The valence and conduction bands of barium pyrovanadate are separated by 3.09 eV.

BaHg is a metal ($E_g$ = 0 eV).

The valence and conduction bands of BaBiClO₂ are separated by 3.71 eV.

Ba₂BiInS₅ is a semiconductor. Its forbidden gap is approximately 1.55 eV.

Ba₃In₂Cu₂Se₂O₅ is a semiconductor with a forbidden gap of around 1.32 eV.

BaPd₂As₂ is a metal ($E_g$ = 0 eV).

What is the forbidden gap of barium (Ba)? It has none, as it is a metal.

Consider Ba₄In₈Sb₁₆, which has a forbidden gap of around 0.1 eV.

The conduction band of CuBaSiTe₃ lies around 1.65 eV above its valence band.

Ba₃N is a metal, with no forbidden gap.